Measurements on LaB5BrO11 (P21/c, 100 K) yield a unit cell of 14.75 Å³ per atom.
Measurements on Ca2Ge (P63mc) yield a unit cell of a = 5.507 Å, c = 7.171 Å, 31.39 Å³ per atom.